Fe₂As
Bandgap: 0 eV

Ga0.832In0.168As0.134Sb0.866
Bandgap: 0.56 eV

Ga₂GeSnSe₆
Bandgap: 1.98 eV

Ga0.6In1.4Se3
Bandgap: 2.09 eV